Si₄Al₂O₂N₆'s band gap is 6.2 eV.

Silver thiophosphate is a semiconductor whose band gap is approximately 2.43 eV.